Li0.8Zn0.2Ge1.8Ga0.2N3 (Eg = 3.54 eV) is a wide-gap material.

MnAs3H4S6N (Eg = 2.08 eV) is a semiconductor.

With a band gap of around 3.5 eV, MnSiN2 is a wide-gap material.

With a band gap of around 4.68 eV, C3H7NO2S is a wide-gap material.

How wide is the band gap in MnCN2? It's approximately 3.4 eV.

LaTaO2N is a semiconductor whose band gap is approximately 1.9 eV.

For CsTaN2, Eg = 2.2 eV.

Ca3N2 is known to have a band gap of approximately 1.55 eV.

LiMgN is characterized by a band gap of around 3.3 eV.

Eg(Zn2PN3) = 3.7 eV.